FeNi3Pt4 (P4/mmm, 52 nm) by measurement -> unit cell c = 3.625 Å
Sm0.45Gd2.55S4 (I-43d, 295 K) by measurement -> unit cell a = 8.448 Å
ThTi2O6 (C2/m, powder, brannerite (monoclinic)) by measurement -> unit cell a = 9.814 Å, b = 3.823 Å, c = 7.031 Å
U3Ag6Mo5O27 (C2/c, 293 K) by measurement -> unit cell 14.25 Å³ per atom
AlPO4 (P-43n, 295 K) by measurement -> unit cell a = 9.055 Å, 20.62 Å³ per atom
CrH15C4N3O5 (C2/c, 173 K) by measurement -> unit cell 8.57 Å³ per atom
CeB2C2 (P4/mbm, polycrystal) by measurement -> unit cell c = 3.852 Å
Tl2Hg2PdCl8 (C2/m) by measurement -> unit cell b = 6.728 Å
SbPOCl8 (Pnma) by measurement -> unit cell a = 16.42 Å, b = 8.06 Å, c = 8.93 Å, 26.86 Å³ per atom
Hf2Fe (Fd-3m) by measurement -> unit cell a = 12.025 Å, 18.11 Å³ per atom
RbEuS2 (R-3m, 293 K) by measurement -> unit cell a = 4.126 Å, c = 22.89 Å, 28.12 Å³ per atom
Rb2ReCl6 (Fm-3m, powder, 290 K) by measurement -> unit cell a = 9.974 Å
BaNdFe2O5 (Pmc21) by measurement -> unit cell a = 3.92 Å, b = 7.641 Å, c = 8.003 Å, 13.32 Å³ per atom
Pb7Br2F12 (P-6, 293 K) by measurement -> unit cell a = 10.356 Å, c = 4.022 Å, 17.79 Å³ per atom
ICl3 (P-1, 123 K) by measurement -> unit cell 29.24 Å³ per atom
Li2MnO3 (C2/m) by measurement -> unit cell 8.32 Å³ per atom
Nd2Be2SiO7 (P-421m, powder, 295 K) by measurement -> unit cell c = 4.862 Å
VC (Fm-3m) by measurement -> unit cell a = 4.182 Å, 9.14 Å³ per atom
Co3O4 (Fd-3m, 296 K) by measurement -> unit cell a = 8.084 Å, 9.43 Å³ per atom
K5Li2EuF10 (Pnma, 295 K) by measurement -> unit cell a = 20.554 Å, b = 7.736 Å, c = 6.872 Å, 15.18 Å³ per atom
CdSeO3 (P21/c, 298 K) by measurement -> unit cell 15.42 Å³ per atom
GdBO3 (P63/mmc) by measurement -> unit cell a = 4.115 Å, c = 8.592 Å, 12.60 Å³ per atom
TaGeIr (F-43m, powder) by measurement -> unit cell a = 5.965 Å
C9H5ClN2OS (P-1) by measurement -> unit cell 12.66 Å³ per atom
BaEr2Si3O10 (P21/m) by measurement -> unit cell 13.44 Å³ per atom
Li4PbO4 (Cmcm) by measurement -> unit cell a = 8.314 Å, b = 7.298 Å, c = 6.52 Å, 10.99 Å³ per atom
VRu (P4/mmm) by measurement -> unit cell a = 2.944 Å, c = 3.126 Å, 13.55 Å³ per atom
Cs2SnBr0.23Cl5.77 (Fm-3m) by measurement -> unit cell a = 10.403 Å
HfCuSiAs (P4/nmm) by measurement -> unit cell a = 3.634 Å, c = 9.601 Å
C4H12N2Br (P21/c, 100 K) by measurement -> unit cell 9.16 Å³ per atom
ThB2Ir3 (P6/mmm) by measurement -> unit cell a = 5.449 Å, c = 3.23 Å, 13.84 Å³ per atom
As2Os (Pnnm) by measurement -> unit cell a = 5.412 Å, b = 6.19 Å, c = 3.013 Å, 16.82 Å³ per atom